Table 1. Band gap of some solids
Material	E_g (eV)
LaBiFe2O6	2.17
lanthanum titanium trioxide	0.2
dilanthanum triselenide (La2Se3)	2.3
La3SnGa5O14	4.6
La3LuSe6	1.26
LaRhGe3	0